Experimental results

When Fe2SiO4 (Pnma, 295 K) is measured, the Poisson's ratio is 0.332. Researchers measured AlSb (F-43m) and found that its Poisson's ratio is 0.268. When NbSi2 (P6222, 295 K) is measured, the Poisson's ratio is 0.18. When HfC0.967 (Fm-3m, 296 K) is measured, the Poisson's ratio is 0.183.